With a band gap of about 5.93 eV, KZn₂BO₃Br₂ is an insulator. UB₂ is a metal (E_g = 0 eV). Mn₃B₄ is a metal, with no band gap. Re₂B is a metal, with no band gap. What is the band gap of MgB₇? It is around 1.9 eV. For Ba₂Ca(BO₂)₆, E_g = 6.97 eV.